Tl₂SiS₃ has a wider band gap (2.6 eV) than CuPb₁₃Sb₇S₂₄ (1.44 eV). For HgBi₂S₄, the band gap is 1.41 eV. Another example is sodium tetrathiostannate, with a band gap of 3.25 eV. CdSc₂S₄ is a semiconductor with a band gap of about 2.3 eV. It takes around 0.53 eV to lift an electron across the band gap of copper iron disulfide.